| Material | Band gap (eV) |
|---|---|
| corrosive sublimate | 4.4 |
| Hg3Bi2S2Cl8 | 3.26 |
| tungsten dichloride dioxide | 2.8 |
| Zn2NCl | 3.21 |
| rubidium hexachlorostannate(IV) | 4.42 |
| CsPbBr0.3Cl2.7 | 2.86 |
| CsPbBrCl2 | 2.88 |
| niobium pentachloride (NbCl5) | 2.7 |
| Nd3WO6Cl3 | 3.66 |
| CsSnCl1.5Br1.5 | 2.26 |